The conduction band of SmSF lies about 2.53 eV above its valence band. Consider Sm4Se3O4, which has a forbidden gap of 1.9 eV. SmTe is characterized by a forbidden gap of 0.63 eV. Sm has a forbidden gap of 0 eV. It is a metal.